The gap is 0.53 eV for TaFeSb and 1.4 eV for TbMn2O5.